What is the gap of Pt3Th7? It has none, as it is a metal. For thorium, the gap is zero. Take the gap of trithorium tetraphosphide (Th3P4) to be about 0.43 eV. Pt5Th is a metal ($E_g$ = 0 eV). Niobium tetratelluride has a gap of 0 eV. It is a metal. For Cd0.9766Zn0.0234Te, $E_g$ = 1.51 eV. With a gap of 1.52 eV, tritellurium dichloride is a semiconductor. How wide is the gap in K2Cd2Te3? It's 1.93 eV. BiCuTeO has a wider gap (0.4 eV) than Cd0.245Hg0.755Te (0.14 eV).